Values from experiment

## RbHSO4 (P21/c)
Experimental results
unit cell: 15.04 Å³ per atom

## CNCl (Pmmn)
Experimental results
unit cell: a = 3.977 Å, b = 5.684 Å, c = 5.74 Å, 21.63 Å³ per atom

## Sm3S4 (I-43d)
Experimental results
unit cell: a = 8.543 Å, 22.27 Å³ per atom

## Mn6Ni16P7 (Fm-3m)
Experimental results
unit cell: a = 11.031 Å, 11.57 Å³ per atom

## C2H8Cl2N4O2Zn (P-1)
Experimental results
unit cell: a = 6.275 Å, b = 6.835 Å

## YMn6Ge6 (P6/mmm)
Experimental results
unit cell: a = 5.233 Å, c = 8.153 Å

## LiGa2Ir (Fm-3m)
Experimental results
unit cell: a = 6.004 Å, 13.53 Å³ per atom

## LiVF6 (R-3, powder)
Experimental results
unit cell: a = 5 Å, c = 13.33 Å

## C46H32 (Pna21, 200 K)
Experimental results
unit cell: a = 16.886 Å, b = 7.491 Å, c = 24.745 Å

## SrZn2P2 (P-3m1, powder)
Experimental results
unit cell: c = 7.101 Å

## Cs2SiF6 (Fm-3m)
Experimental results
unit cell: a = 8.89 Å

## Ba4TiAs4 (P-43n)
Experimental results
unit cell: a = 13.469 Å, 33.94 Å³ per atom

## Ba4NaAl2B8Br3O18 (P42nm, 296 K)
Experimental results
unit cell: a = 12.144 Å, c = 6.824 Å, 13.98 Å³ per atom

## RbNa2P3H6O12 (P-1)
Experimental results
unit cell: 11.93 Å³ per atom

## Ca2MgWO6 (P21/c, powder)
Experimental results
unit cell: a = 5.42 Å, b = 5.548 Å

## CuWO3F2 (P21/m)
Experimental results
unit cell: a = 5.223 Å, b = 9.599 Å, c = 3.67 Å

## BaS (Fm-3m, rocksalt)
Experimental results
unit cell: a = 6.387 Å

## SrHfF6 (P-1, 301 K)
Experimental results
unit cell: a = 7.013 Å, b = 8.18 Å, c = 8.309 Å

## C12H24HgI2O6 (C2/m, 293 K)
Experimental results
unit cell: 10.70 Å³ per atom

## K2Cr3Cl2F6 (P21/c, 293 K)
Experimental results
unit cell: 17.41 Å³ per atom

## TiCdO3 (Pm-3m)
Experimental results
unit cell: a = 3.75 Å, 10.55 Å³ per atom

## Ba0.1Sr0.9MoO4 (I41/a)
Experimental results
unit cell: a = 5.41 Å

## Dy2Ni3Si5 (Ibam, polycrystal, 15 K)
Experimental results
unit cell: a = 9.527 Å, b = 11.058 Å, c = 5.615 Å

## K2AgAs (C2221)
Experimental results
unit cell: a = 10.02 Å